{"formula": "CaF2 (Fm-3m, powder, 295 K): Shift of the T2g Raman mode of cubic CaF2 per GPa of hydrostatic pressure, linear fit over 0.5 to 7.5 GPa in helium at room temperature; positive means the frequency rises under compression", "source": "experimental", "value [cm-1/GPa]": 7.21}
{"formula": "Bi2Se3 (R-3m, rhombohedral alpha): A1g(2), linear slope 0 to 2.4 GPa", "source": "experimental", "value [cm-1/GPa]": 4.7}
{"formula": "La2O3 (P-3m1, powder): Linear pressure coefficient of the low-frequency A1g Raman mode of A-type La2O3 (190 cm-1 at zero pressure); positive means the wavenumber rises with pressure", "source": "experimental", "value [cm-1/GPa]": 2.19}
{"formula": "Li0.9Mg0.05NbO3 (R3c, doped, ferroelectric): A1(TO4), uniaxial compression along z, X(ZZ)X geometry; negative = softening under compression", "source": "experimental", "value [cm-1/GPa]": -2.46}